WP is a metal ($E_g$ = 0 eV). The valence and conduction bands of AgIn(WO4)2 are separated by 3.12 eV.